The band gap is 0.16 eV for CrSb2 and 0.5 eV for AgCrSe2.